| Compound | Band gap (eV) |
|---|---|
| ErCrO3 | 3.28 |
| AgCrO2 | 1.68 |
| Cr3C2 | 0 |
| TbCrO3 | 3.27 |
| Cr2Ge2Te6 | 0.6 |
| Ba2Cr4GeSe10 | 0.64 |
| Bi2CrO6 | 2.05 |
| Cr3Si | 0 |
| Sr2CrNbO6 | 2.36 |
| CrTaO4 | 2.82 |